Measured properties

composition & method & unit cell \\
\hline
Fe3Ga (Fm-3m) & experiment & a = 5.812 Å \\
LiIO3 (P6322) & experiment & a = 5.484 Å, c = 5.177 Å, 13.48 Å³ per atom \\
NaRh2O4 (Pnma) & experiment & a = 9.003 Å, b = 3.046 Å, c = 10.727 Å, 10.51 Å³ per atom \\
Er3.94RhMg1.06 (F-43m) & experiment & a = 13.554 Å \\
TbNi2B2C (I4/mmm, 295 K) & experiment & a = 3.552 Å, c = 10.435 Å \\
Zn4B6O13 (I-43m, 160 K) & experiment & a = 7.473 Å, 9.07 Å³ per atom \\
CuSe2 (Pnnm) & experiment & a = 5.103 Å, b = 6.292 Å, c = 3.812 Å, 20.40 Å³ per atom \\
MnH20C4S2N2O10 (P-1, 296 K) & experiment & 8.71 Å³ per atom \\
C9H8BrNO2 (P-1, 296 K) & experiment & a = 6.979 Å, b = 7.412 Å, c = 9.766 Å \\
Ta2Fe3Ga (P63/mmc) & experiment & a = 4.887 Å \\
NiCl2 (R-3m) & experiment & a = 3.465 Å, c = 17.304 Å \\
YbFeCu (Fd-3m) & experiment & a = 7.277 Å \\
Cu9Se4Cl6O14 (P21/c) & experiment & 15.86 Å³ per atom \\
Ag3BO3 (R32) & experiment & a = 9.873 Å, c = 3.381 Å, 13.59 Å³ per atom \\
Nb0.8Ti0.2Se2 (P-3m1) & experiment & a = 3.487 Å, c = 6.171 Å \\
CaTcO3 (Pnma, 293 K) & experiment & a = 5.533 Å, b = 7.722 Å, c = 5.411 Å, 11.56 Å³ per atom \\